Values from experiment

formula & method & value [1] \\
\hline
LaCo5 (P6/mmm, powder, 295 K): Pressure derivative of the bulk modulus, B' = dB/dP (positive means stiffening), from a Birch-Murnaghan fit (B0 = 104 GPa) to the cell volume up to about 40 GPa at room temperature & experiment & 4.3 \\
SrO (Fm-3m, polycrystal): refractive index near 600 nm of the rock-salt phase compressed to 32 GPa (to 1%), against 1.8695 at 1 atm & experiment & 1.89 \\
Te2Pd (P-3m1, powder, 295 K): Pressure derivative of the bulk modulus, dB/dP at zero pressure (B0 = 62.9 GPa), from a Birch-Murnaghan fit to room-temperature compression below 8 GPa in methanol-ethanol; positive means stiffening under pressure (uncertainty 0.2) & experiment & 6.7 \\
BaTiS3 (P63/mmc, powder): Pressure derivative B0' of the bulk modulus of hexagonal BaTiS3 (positive: it stiffens under compression), from a third-order Birch-Murnaghan fit (B0 = 55.4 GPa) of unit-cell volume against pressure at room temperature; uncertainty 0.3 & experiment & 4.1 \\